| Material | Band gap (eV) |
|---|---|
| lanthanum(III) chloride | 7.0 |
| Cs2FeAgCl6 | 1.55 |